The band gap of CuP2 is about 1.55 eV.

The band gap in BaGe7P12 amounts to 1.6 eV.

The accepted value for the band gap of FeP4 is around 0.32 eV.

LaOs4P12 has no band gap: it is a metal.

BaPtP is a metal, with no band gap.

What is the band gap of Mo3P? It has none, as it is a metal.

For MoRuP, the band gap is zero.

As0.72P0.28 is known to have a band gap of 0.17 eV.

Rb3AuP2Se8 and K2Ce(PO4)2 have band gaps of 2.22 and 2.46 eV, respectively.